What is the band gap of Tl₂Sn₂S₅? It is about 1.17 eV. It takes 2.86 eV to lift an electron across the band gap of Bi₁₂SnO₂₀. UCu₂Sn is a metallic conductor, and has no band gap. Ge0.914Sn0.086's band gap is around 0.59 eV. What is the band gap of C₁₆H₂₂Cl₆F₂N₂Sn? It is 4.24 eV. The band gap of CuInSnSe₄ is 0.71 eV. The conduction band of SrZnSnSe₄ lies approximately 2.14 eV above its valence band. Going from Cs₂Sn₂S₆ to Li₄SnS₄, the band gap rises from 2.44 eV to 3.54 eV. Ba₂SnSe₃F₂ is characterized by a band gap of about 2.49 eV.